Ba2ScTaO6 is known to have a bandgap of 4.66 eV. Neodymium chromite (NdCrO3)'s bandgap is about 3.1 eV.